The gap is 0.9 eV for RuSe2, 2.6 eV for CsCdGdSe3, 3.0 eV for K2Zn3Se4, 1.6 eV for BaSe3, 1.71 eV for SnS1.25Se0.75, 0.9 eV for FeSe2, 1.7 eV for Tl4SiSe4, 1.8 eV for EuSe, 1.63 eV for CsAgSe4 and 1.71 eV for K2ZnSn2Se6.